| Crystal | E_g (eV) |
|---|---|
| Ca5Sb2(NH)2 | 1.88 |
| uranium monoantimonide (USb) | 0 |
| Ce3Sb4Au3 | 0.07 |
| NiMnSb | 0 |
| Cs3Sb0.26Bi1.74Cl9 | 2.95 |
| Ga0.6In0.4Sb | 0.4 |